InGaZn₉O₁₂ is a wide-gap material. Its band gap is 3.02 eV.

The valence and conduction bands of mercury gallium selenide (HgGa₂Se₄) are separated by about 1.95 eV.

GaNb₄Se₈ has a band gap of about 0.12 eV.

BaGa₂Sb₂ is known to have a band gap of 0.35 eV.